lead thiohypodiphosphate
Bandgap: 2.57 eV

Ti₅S
Bandgap: 0 eV

Na₆ZnS₄
Bandgap: 3.47 eV

Dy₃GaS₆
Bandgap: 2.8 eV

Tl₃NbS₄
Bandgap: 2.58 eV

Li₂ZnGeS₄
Bandgap: 4.07 eV